compound	formation enthalpy (lab-measured) [kJ/mol]
MgSO4 (Pnma, powder, 298.15 K)	-1290
LaNi4.625Al0.375 (P6/mmm, 298.15 K)	-185.9
TiB2 (P6/mmm, 298 K)	-328.5
K2S5 (P212121, powder, 298.15 K)	-469
MgTe6O13 (R-3, at 298 K, by acid-solution calorimetry)	-2526
Cu3SbS3 (P21/c, powder, 298 K)	-219
Ir2S3 (Pbcn, 298 K)	-240
CsN3 (I4/mcm, 298.15 K)	-19.66
MgS (Fm-3m, 298 K)	-345
FeCl2 (R-3m, 298.15 K)	-341.3
Ca3V2O8 (R3c, 298 K)	-3780
KI (Fm-3m, 298 K)	-330
NaH (Fm-3m, powder, 298.15 K)	-56.27
MnCl2 (R-3m, 298 K)	-481.4
CaAg (Cmcm, alpha-TlI type)	-56
Ca2MgSi2O7 (P-421m)	-3866
Cu0.604Ni0.593Sn (P63/mmc, 298 K)	-39.98
Na2S5 (Pnma, powder, 298.15 K)	-410
Y5Mg24 (I-43m, by calorimetry)	-217
SnPt (P63/mmc, give or take 0.022, at 298 K, by direct calorimetry)	-117
Cu2GeSe3 (Cc, at 298 K, by electromotive force measurements)	-170
Th5Sn3 (P63/mcm, give or take 0.021, by direct synthesis calorimetry)	-510
K2PdCl4 (P4/mmm, 298.15 K)	-1110
KCl (Fm-3m, 298 K)	-436.7